Laboratory data

Experiment gives SrZn2Sb2 (P-3m1, subtracted, 295 K) a thermal conductivity of 1.94 W/(m K).

Experiments find that InGeTe3 (R-3, polycrystal, 295 K) has a thermal conductivity of 0.78 W/(m K).

Experiment gives Te (P3121, in the basal plane, 295 K) a thermal conductivity of 1.97 W/(m K).

Experiments find that Sr3Ir2O7 (I4/mmm, polycrystal, 295 K) has a thermal conductivity of 3 W/(m K).